| Compound | E_g (eV) |
|---|---|
| InGaZn9O12 | 3.02 |
| GaN | 3.4 |
| CuAl0.75Ga0.25O2 | 3.17 |
| GaS0.37Se0.63 | 2.24 |
| V3Ga | 0 |
| CePd2Ga | 0 |
| Ho3GaS6 | 3.03 |
| GaInP2 | 1.9 |
| GaAs | 1.42 |
| Ga0.877In0.123As0.112Sb0.888 | 0.58 |